Table 2. Energy gap of some solids
Material	E_g (eV)
AgIn5S8	1.8
BPS4	3.3
RuAsS	1.2
InS	1.9
K2Zn3S4	3.7
Pb5Sb8S17	1.5
CdLa2S4	2.6
Bi2Te2S	0.22
Cu(NCS)2	1.3
Ba5In4Te4S7	2.13